Bandgap
- sodium chloride (NaCl): 8.7 eV
- NaAsSe₂: 1.87 eV
- NaK₃Sn₃Se₈: 2.2 eV
- NaYbO₂: 4.5 eV
- Na₈Eu₂(Ge₂S₆)₂: 2.15 eV
- Na₂FeH₄C₅(N₂O)₃: 2.45 eV